Measured properties

## SiO2 (Cc, 298.15 K)
Measured results
standard entropy: 43.89 J/(mol K)